AgIn0.95Sn0.05O2 has a 2.05 eV bandgap.

The accepted value for the bandgap of BaIn₂O₄ is 2.8 eV.